Some typical values of the bandgap are 0 eV for TmMo6S8 and 1.65 eV for Ba3FeS4Cl.